The bandgap in PbIn6Te10 amounts to 1.08 eV.

Chromium silicon telluride (CrSiTe3) is a narrow-gap material whose bandgap is 0.4 eV.

Ge8Sb2Te11 has a 0.58 eV bandgap.

Hg0.8Cd0.2Te (E_g = 0.17 eV) is a narrow-gap material.